SrCdGeS4 is characterized by a band gap of 2.6 eV. Calcium lanthanum sulphide has a band gap of approximately 2.7 eV. The accepted value for the band gap of calcium aluminum silicon nitride (CaAlSiN3) is 4.91 eV. How wide is the band gap in potassium calcium niobate (KCa2Nb3O10)? It's 3.5 eV.